| Material | Eg (eV) |
|---|---|
| Na₂Ba₆Si₄₆ | 0 |
| NaNO₂ | 3.14 |
| Na₂MoO₄ | 4.57 |
| Cs₂NaInCl₆ | 4.9 |